The band gap is 2.1 eV for Cu2WS4 and 1.45 eV for CuSe2Cl.